Al2O3 (sapphire)
Gap: 9.0 eV

NaRhO2
Gap: 1.8 eV

La3WO6Cl3
Gap: 3.84 eV

Ba3SiO
Gap: 0.62 eV

Mg3(VO4)2
Gap: 3.85 eV

CsLa2Ti2NbO10
Gap: 3.85 eV